- CuH3C2O2 (P21/m, 213 K): unit cell (experimental) 9.9 Å³ per atom
- AgC2O4N2H8Cl (P21/c, 293 K): unit cell (experimental) 9.8 Å³ per atom
- NaAsH14C2O6 (C2/c, 303 K): unit cell (experimental) 9.8 Å³ per atom
- Cs2SnBr3.03Cl2.97 (Fm-3m): unit cell (experimental) a = 10.64 Å
- InSb0.974N0.026 (F-43m): unit cell (experimental) a = 6.45 Å
- Sr2ReNiO6 (I4/m): unit cell (experimental) a = 5.55 Å, c = 7.92 Å, 12.2 Å³ per atom
- Ba2Cd(BO2)6 (R-3): unit cell (experimental) a = 7.14 Å, c = 17.41 Å
- NdTe (Fm-3m): unit cell (experimental) a = 6.3 Å, 31.3 Å³ per atom
- Co2SeO3F2 (Pnma, 293 K): unit cell (experimental) a = 7.27 Å, b = 10 Å, c = 5.36 Å, 12.2 Å³ per atom
- La2Ni2I (P-6m2, 296 K): unit cell (experimental) a = 4.14 Å, c = 8.81 Å
- NaLiSi2H4O7 (C2/c): unit cell (experimental) 10.0 Å³ per atom
- Na4MgC6S6N6 (P-31c): unit cell (experimental) a = 8.64 Å, c = 13.99 Å, 19.7 Å³ per atom
- CePdP (P63/mmc): unit cell (experimental) a = 4.25 Å, c = 7.81 Å
- Li1.27Cr0.2Mn0.53O2 (R-3m, powder, layered alpha-NaFeO2 type, hexagonal setting): unit cell (experimental) a = 2.86 Å, c = 14.26 Å
- Ni3B7IO13 (F-43c): unit cell (experimental) a = 12.02 Å, 9.0 Å³ per atom
- Sr2NiWO6 (I4/m, powder): unit cell (experimental) a = 5.56 Å, c = 7.92 Å
- Cs2SiF6 (Fm-3m): unit cell (experimental) a = 8.89 Å, 19.5 Å³ per atom
- C5H16N16 (P21, 153 K): unit cell (experimental) 8.9 Å³ per atom
- Na2Te2O5 (C2/c): unit cell (experimental) 15.0 Å³ per atom
- ThFe2SiC (Cmcm): unit cell (experimental) c = 6.95 Å
- Fe0.9Co0.1V2O4 (I41/amd, 10 K): unit cell (experimental) a = 5.95 Å, c = 8.54 Å
- MoB (Cmcm): unit cell (experimental) a = 3.14 Å, b = 8.5 Å, c = 3.07 Å
- BaCdSn (Imma): unit cell (experimental) a = 5.12 Å, b = 8.48 Å, c = 8.59 Å
- CsBrCu5V2O10 (P-3, powder, trigonal averievite, 300 K): unit cell (experimental) a = 12.77 Å, c = 8.38 Å
- FeP4 (C2/c): unit cell (experimental) 14.6 Å³ per atom
- Sr2CrTaO6 (I4/m, powder): unit cell (experimental) a = 5.58 Å
- LiGeSe2 (P-1, 296 K): unit cell (experimental) 23.2 Å³ per atom
- Ti3AlC2 (P63/mmc, powder): unit cell (experimental) a = 3.08 Å, c = 18.63 Å
- In8S2.82Te12.18 (C2/c, monoclinic, 100 K): unit cell (experimental) a = 14.29 Å, b = 14.31 Å, c = 14.16 Å
- Sb4Pb4S11 (Pbam): unit cell (experimental) a = 15.01 Å, b = 15.56 Å, c = 4.07 Å, 25.0 Å³ per atom
- SnH4C5SNClO (P-1, 150 K): unit cell (experimental) 13.9 Å³ per atom
- CoC4N6 (Pnnm, 123 K): unit cell (experimental) a = 5.97 Å, b = 7.04 Å, c = 7.4 Å, 14.2 Å³ per atom